What is the bandgap of magnesium tantalate (MgTa2O6)? It is about 4.28 eV. How wide is the bandgap in MgY2S4? It's 2.38 eV. Zn0.4Mg0.6WO4 has a bandgap of approximately 4.76 eV. CeMgZn2 has a bandgap of 0 eV. It is a metal. Take the bandgap of MgGa2Se4 (I-4) to be 2.96 eV. MgMo6S8 has a bandgap of 0 eV. It is a metal. How wide is the bandgap in magnesium heptaboride? It's 1.9 eV. The bandgap of Mg(ScS2)2 is around 3.0 eV. The valence and conduction bands of calcium magnesium silicide (CaMgSi) are separated by around 0.26 eV. The conduction band of MgZn3Te4 lies 2.4 eV above its valence band.